TlBiP2Se6 has a 1.23 eV forbidden gap. What is the forbidden gap of As0.7P0.3? It is 0.28 eV.